The band gap is 1.5 eV for Sm2Mn3Sb4S12, 0.88 eV for Cu2MnSnSe4, 0 eV for MnU6, 4.4 eV for Rb2Ba(MoO4)2, 0 eV for Mo3C2 and 0 eV for Mo3Os.